Table 9. Band gap of some solids
Material	Eg (eV)
ZnO	3.35
LaLuO3	5.6
YMn2O5	1.21
YVO4	3.7
Gd2TiZnO6	3.8
Cu2PbO2	1.7